Experimental results

Au (Fm-3m): pressure needed to raise the melting point by 1 K (dP/dT, the inverse of the melting slope), between 1 bar and 2 kbar | lab-measured | value 178 bar/K